For CsCu2Br3, the bandgap is 3.89 eV.

$E_g$(Cs3Bi0.8Sb1.2Br9) = 2.45 eV.